Table 7. Band gap of some solids
Material	Eg (eV)
BiAgOS	1.5
HoNbO4	4.93